Laboratory data

Task: give the experimental result for Bi6Te2O15 (Pnma).
Answer: unit cell a = 10.637 Å, b = 22.797 Å, c = 5.414 Å, 14.27 Å³ per atom

Task: give the experimental result for SnS1.2Se0.8 (P-3m1, CdI2-type layered).
Answer: unit cell a = 3.73 Å

Task: give the experimental result for PrMgPb (I4/mmm, powder, 295 K).
Answer: unit cell a = 4.532 Å, c = 16.328 Å

Task: give the experimental result for In5S5Cl (P21/m).
Answer: unit cell a = 8.927 Å, b = 3.906 Å, c = 14.951 Å

Q: What unit cell has been measured for LaNi4Ga (P6/mmm, powder, hexagonal CaCu5 type, 300 K)?
A: a = 5.071 Å, c = 4.064 Å.

Task: give the experimental result for Zn2TiO4 (P4122, powder).
Answer: unit cell a = 5.993 Å, c = 8.427 Å

Task: give the experimental result for Bi3.79S2.76Se0.24 (R-3m).
Answer: unit cell a = 4.15 Å, c = 39.19 Å

Q: What unit cell has been measured for H6C5O2F6 (P1, 173 K)?
A: 9.68 Å³ per atom.

Task: give the experimental result for Zn0.94Al0.06O (P63mc).
Answer: unit cell a = 3.246 Å, c = 5.197 Å

Q: What unit cell has been measured for C5H3FN2 (P-1, 293 K)?
A: 10.78 Å³ per atom.

Task: give the experimental result for Ti7Al2O15 (C2/m).
Answer: unit cell 10.13 Å³ per atom

Task: give the experimental result for Sb0.85Bi0.15SI (Pnma, 300 K).
Answer: unit cell a = 8.529 Å, b = 4.106 Å, c = 10.179 Å

Q: What unit cell has been measured for ZnCu3H6Cl2O6 (R-3m, 150 K)?
A: a = 6.829 Å, c = 14.024 Å, 10.49 Å³ per atom.

Q: What unit cell has been measured for ZnAl2Se4 (Fd-3m)?
A: a = 10.61 Å.

Q: What unit cell has been measured for CuH24C6S2N4O8 (Pnnm, 150 K)?
A: a = 7.098 Å, b = 15.5 Å, c = 7.224 Å, 8.83 Å³ per atom.

Task: give the experimental result for C2S3 (P21/c, 293 K).
Answer: unit cell 19.62 Å³ per atom